The forbidden gap in Ba1.812H2.618Br amounts to about 3.1 eV.

Consider C26H16, which has a forbidden gap of about 1.4 eV.

The valence and conduction bands of BaTeH2(OF2)2 are separated by approximately 5.9 eV.

C24H26N2O2S2 has a 2.74 eV forbidden gap.

Consider KH3(SeO3)2, which has a forbidden gap of around 4.88 eV.

C6H6 possesses a forbidden gap of around 8.0 eV.

LaH2 is a metallic conductor, and has no forbidden gap.

YH3 (E_g = 2.45 eV) is a semiconductor.

C16H24Cl4CuN2 is characterized by a forbidden gap of about 2.53 eV.

U3F12(H2O) is a wide-gap material whose forbidden gap is approximately 3.8 eV.